BiPd
Band gap: 0 eV

LaAl3Pd2
Band gap: 0 eV

SrPd2P2
Band gap: 0 eV

ErPdSb
Band gap: 0.28 eV

cesium palladium(IV) bromide (Cs2PdBr6)
Band gap: 1.6 eV

GdPdBi
Band gap: 0.08 eV